Reported measurements

| compound | value [O atoms per formula unit], experimental |
|---|---|
| LaNiO2 (P4/mmm, powder): Total oxygen content refined by neutron diffraction in CaH2-reduced infinite-layer LaNiO2 powder with 10% of the Ni replaced by Al (refined formula LaNi0.9Al0.1O2.11H0.07). The ideal crystal has 2; the excess is apical oxygen left between the NiO2 planes, attributed to Al keeping octahedral coordination | 2.11 |